| Compound | $E_g$ (eV) |
|---|---|
| YbFe4Sb12 | 0 |
| zinc antimonate | 3.38 |
| sodium metathioantimonite (NaSbS2) | 1.73 |
| tantalum diantimonide | 0 |